E_g(Ba2TeO) = 2.93 eV.

BaSnS2 has a gap of 2.4 eV.

Cu2BaGeSe4 exhibits a gap of 1.88 eV.

Ba0.75Sr1.25ZnWO6 is a wide-gap material with a gap of 3.58 eV.

For BaHfN2, E_g = 2.17 eV.

What is the gap of Cu2BaSnSe3S? It is 1.55 eV.